Bandgap
- CsCdYSe3: 2.54 eV
- Cd: 0 eV